How wide is the forbidden gap in NaB₃P₂S₁₀? It's about 3.42 eV. What is the forbidden gap of Sr2F2Bi0.667S2? It is around 1.85 eV.